The bandgap of Re7B3 is 0 eV, as it is metallic.

For Re3Si5Y2, the bandgap is zero.

The bandgap of Re2Y is 0 eV, as it is metallic.

La4Re6O19 has no bandgap: it is a metal.